Measured properties

## V (Im-3m)
Experimental results
unit cell: a = 3.03 Å, 13.9 Å³ per atom

## LaPO4 (P21/c)
Experimental results
unit cell: 12.8 Å³ per atom

## Co0.5Rh1.5MnSb (Fm-3m, 295 K)
Experimental results
unit cell: a = 6.15 Å

## LaB2Pt2C (I4/mmm)
Experimental results
unit cell: a = 3.87 Å